{"formula": "RbCl (Fm-3m): Pressure at which RbCl transforms from the rock-salt (B1) structure to the CsCl-type (B2) structure", "source": "experimental", "value [GPa]": 0.55}